E_g(Cu2CdGeS0.8Se3.2) = 1.45 eV. ScCuCa0.03O2's forbidden gap is 3.9 eV. Cu₂SrSiS₄'s forbidden gap is 3.04 eV. The accepted value for the forbidden gap of Cu₂HgSnS₄ is approximately 0.9 eV.